Experiments find that LiMnAs (P4/nmm, powder, tetragonal, 293 K) has a unit cell of a = 4.255 Å, c = 6.164 Å.
Experiments find that BaSn3 (P63/mmc, hexagonal, 300 K) has a unit cell of a = 7.242 Å, c = 5.487 Å.
Experiment gives C4H11P2O6N (P-1, 150 K) a unit cell of 8.68 Å³ per atom.
Experiment gives MgCl2 (R-3m, powder, 295 K) a unit cell of a = 3.635 Å, c = 17.608 Å.
Experiment gives Ca2SiO4 (P21/c) a unit cell of 12.32 Å³ per atom.
Experiments find that NbV2Sn (Pm-3n) has a unit cell of a = 5.115 Å.
Experiment gives H14C4N2Cl2O (C2/c, 297 K) a unit cell of 9.08 Å³ per atom.
Experiments find that ZnO (P63mc, film) has a unit cell of a = 3.254 Å, c = 5.21 Å.
Experiment gives Zn0.837Mg0.163O (P63mc) a unit cell of a = 3.254 Å, c = 5.187 Å.
Experiment gives C8H4Cl12CuN6 (P-1, 296 K) a unit cell of 17.81 Å³ per atom.
Experiment gives ScAg (Pm-3m) a unit cell of a = 3.412 Å, 19.86 Å³ per atom.
Experiments find that LuSc(FeO3)2 (P63cm, 295 K) has a unit cell of a = 5.873 Å, c = 11.71 Å.